The conduction band of xenon (Xe) lies 9.3 eV above its valence band. Going from CsLi0.2W1.8O6 to Zn₃WN₄, the band gap rises from 3.5 eV to 4.0 eV. AgIn(WO₄)₂ is a wide-gap material. Its band gap is around 3.12 eV. Wolfram (W) has no band gap: it is a metal. Barium calcium tungsten oxide's band gap is approximately 3.6 eV. It takes 3.34 eV to lift an electron across the band gap of Ba1.25Sr0.75ZnWO6. Take the band gap of Pb₂WO₅ (C2/m) to be 3.9 eV. Lithium ditungstate possesses a band gap of 4.03 eV. SnWO₄ (α) is a semiconductor with a band gap of approximately 1.7 eV.